Values from experiment

[measured] LaBr3 (P63/m, film, optical absorption, 295 K): band gap = 5.8 eV
[measured] Cs2SnGeI6 (R3m, optical absorption): band gap = 1.5 eV
[measured] LaCuOSe (P4/nmm): band gap = 2.82 eV
[measured] GaSe (P-6m2, quoted from Bube 1960, 300 K): band gap = 2.03 eV
[measured] Na6ZnSe4 (P63mc, powder, diffuse reflectance): band gap = 3.0 eV
[measured] CsSnBrCl2 (Pm-3m, diffuse reflectance): band gap = 2.42 eV
[measured] In0.999Se0.999B0.002 (P63/mmc, optical absorption, 300 K): band gap = 1.27 eV
[measured] KZrCuSe3 (Cmcm, powder, diffuse reflectance): band gap = 0.9 eV
[measured] CuInSe2 (I-42d, nanostructure, optical absorption): band gap = 1.11 eV
[measured] La5Cu6.33O4S7 (Imma, orthorhombic layered oxysulfide with interstitial Cu, single-crystal optical absorption, 298 K): band gap = 2.0 eV
[measured] CdO (Fm-3m): band gap = 0.8 eV
[measured] ZnO (P63mc, nanostructure, UV-vis absorption, 295 K): band gap = 3.17 eV